For Bi₃SbO₇, the band gap is approximately 2.71 eV.

Ca6Sb0.94Bi1.06N2 is a semiconductor whose band gap is 1.1 eV.

The accepted value for the band gap of Cs₃Sb is 1.6 eV.

ZrIrSb's band gap is around 1.9 eV.

SbO₂ exhibits a band gap of approximately 3.26 eV.

PrRu₄Sb₁₂ is a metal (Eg = 0 eV).

PbSbO₂Br exhibits a band gap of 2.67 eV.

Cs₃Sb₂I₉ has a band gap of around 2.04 eV.

The conduction band of SbF₃ lies approximately 4.3 eV above its valence band.

Mn(SbO₂)₂ is a semiconductor with a band gap of 2.65 eV.